CuTaO₃ ($E_g$ = 2.23 eV) is a semiconductor.

Tantalum monoboride is a metal ($E_g$ = 0 eV).

Sr₄Ta₂O₉ ($E_g$ = 4.81 eV) is a wide-gap material.

Tantalum dioxyfluoride (TaO₂F) exhibits a band gap of 4.1 eV.

For Ta₂Al, the band gap is zero.

It takes 4.3 eV to lift an electron across the band gap of Na₂Ta₄O₁₁.

Terbium tantalate (TbTaO₄) ($E_g$ = 4.0 eV) is a wide-gap material.

TaPdTe₅ has a band gap of 0 eV. It is a metal.

The band gap of PtTa is 0 eV, as it is metallic.

What is the band gap of Nb0.78Ta0.22CuO3? It is 1.97 eV.